The accepted value for the gap of lanthanum trichloride (LaCl₃) is 7.0 eV. The conduction band of La₂MoO₆ lies 3.65 eV above its valence band.